Band gap
- SnTaS₂: 0 eV
- copper tantalum sulfide: 2.75 eV
- SbTaO₄: 3.7 eV
- LiNb0.3Ta0.7O3: 4.09 eV
- Ba₃Ta₂Se₉: 1.6 eV
- strontium pyrotantalate (Sr₂Ta₂O₇): 4.6 eV
- Tl₃TaS₄: 2.6 eV
- Ta₂Ge: 0 eV
- Mn₄Ta₂O₉: 3.5 eV
- tantalum: 0 eV